CdAs₂'s gap is 1.0 eV.

Another example is Zn0.83Cd0.17Se, with a gap of approximately 2.49 eV.

CdSe is a semiconductor with a gap of about 1.74 eV.

E_g(ZnCd₃O₄) = 2.8 eV.